GGG exhibits a bandgap of 5.7 eV.

The bandgap of gadolinium metal (Gd) is 0 eV, as it is metallic.

Gadolinium disilicide is a metal, with no bandgap.

$E_g$(Cu3GdS3) = 1.62 eV.

$E_g$(gadolinium orthoferrite) = 2.21 eV.

Another example is gadolinium sesquisulfide, with a bandgap of approximately 2.55 eV.